| Material | E_g (eV) |
|---|---|
| Cu₂OSeO₃ | 2.5 |
| CaMnGe₂O₆ | 3.44 |
| Bi₂Pd(SeO₃)₄ | 2.06 |
| Y₂GdSbO₇ | 2.44 |
| AgSbO₃ (ilmenite) | 2.4 |
| Pb₃Nb₂O₈ | 2.72 |
| Pb₂Se₂O₇ | 3.49 |
| BiSnSbO₆ | 2.83 |
| PbVO₂(SeO₃)F | 2.69 |
| Pr0.5Sr0.5MnO3 | 0.3 |